FeVO4 is known to have a forbidden gap of around 2.1 eV.

It takes approximately 3.5 eV to lift an electron across the forbidden gap of LaVO4.